Reported measurements

BaTiO3 (R3m, polycrystal): Peak relative permittivity against temperature, at the diffuse rhombohedral-to-cubic transition, with 15% of Ti replaced by Zr (higher than the peak of about 13626 at the Curie point of pure BaTiO3 ceramic) by measurement -> value 21023 1 (relative permittivity)